Table 2. Gap of some solids
Material	$E_g$ (eV)
ZnEuGeS₄	2.26
Eu₃InP₃	0.5
CsEuAsS₃	2.0
europium iron arsenide (EuFe₂As₂)	0